Pb₉As₄S₁₅ exhibits a forbidden gap of around 1.6 eV. Take the forbidden gap of Sc₂S₃ to be approximately 2.8 eV. Ag0.5In0.5ZnS2 has a forbidden gap of about 1.95 eV. LuMo₆S₈ is metallic, so its forbidden gap is 0 eV. The forbidden gap is 2.56 eV in Rb₂Sn₄S₉, against 1.95 eV in Cu₂BaSnS₄. The conduction band of BaHf0.057Zr0.943S3 lies 1.87 eV above its valence band. Take the forbidden gap of CuPbAsS₃ to be about 1.33 eV. CsLaGeS₄ has a wider forbidden gap (3.6 eV) than CuSnCrS₄ (0.9 eV).